ScPt2 is a metallic conductor, and has no gap.

ThPt2 has a gap of 0 eV. It is a metal.

Platinum is a metal, with no gap.

PtGa2 is a metal, with no gap.

What is the gap of UPt2Si2? It has none, as it is a metal.

Pt3In2 is a metal (Eg = 0 eV).